Experimental results

formula	value (measured) [cm-1/%]
C (P63/mmc, graphite): uniaxial tensile strain coefficient of the 2D1 component	-53.4